What is the forbidden gap of Ba2ScTaO6? It is 4.66 eV. TaCuS3 is a semiconductor. Its forbidden gap is 1.24 eV. Ta3Be2 has a forbidden gap of 0 eV. It is a metal. For CoTa3S6, the forbidden gap is zero. The valence and conduction bands of gallium orthotantalate (GaTaO4) are separated by approximately 4.61 eV. Barium yttrium tantalate has a forbidden gap of around 4.6 eV.